For CeRuSi, the band gap is zero. What is the band gap of YB₂Ru₃? It has none, as it is a metal. Ru₂Th is metallic, so its band gap is 0 eV. LaRu₂ is a metallic conductor, and has no band gap. RuPAs is a semiconductor whose band gap is 0.8 eV. Nb₂Ru₃ is a metal, with no band gap. The band gap of Mo0.5Ru0.5 is 0 eV, as it is metallic. It takes 0.3 eV to lift an electron across the band gap of ruthenium diantimonide (RuSb₂). What is the band gap of U₂RhIn₈? It has none, as it is a metal. GdRh₂Si₂ has no band gap: it is a metal.